Table 9. Gap of some solids
Material	$E_g$ (eV)
copper manganese antimonide (MnCuSb)	0
SrLaCuS3	1.86
Cu1.93Zn0.98Si1.03Se4	2.22
Cu0.635Ga0.62Ge0.375S2	2.29
Eu2CuO4	1.7
copper(I) ferrite (CuFeO2)	1.5
YCu2	0
EuErCuS3	1.93
Ti0.995Cu0.005O2	3.17
copper cobalt sulfide	0